Some typical values of the bandgap are 0 eV for ThBe13 and 0 eV for CeBe13.